Table 6. Forbidden gap of some solids
Material	Eg (eV)
Cs2SnS14	2.44
CsZnYSe3	2.41
Cs2SnCl5.77Br0.23	4.63
CsYbZnS3	2.61
CsAu(IO3)4	2.6
CsBiGeS4	2.28